- Li (Im-3m, polycrystal): Change in the cubic lattice constant of bcc Li per at.% Mg, linear fit up to 20 at.% Mg with an intercept of 3.5095 A (negative means contraction): value (measured) -0.0009 A per at.% Mg